K₂SrTa₂O₇ is a wide-gap material whose band gap is around 3.8 eV. Consider SrEr₂S₄, which has a band gap of approximately 3.54 eV. SrTaO₂N is known to have a band gap of about 2.1 eV. SrCu₂O₂ is a wide-gap material whose band gap is 3.3 eV. Sr₂Mg(BO₃)₂ is an insulator with a band gap of 7.21 eV. What is the band gap of SrCdSnSe₄? It is 1.54 eV.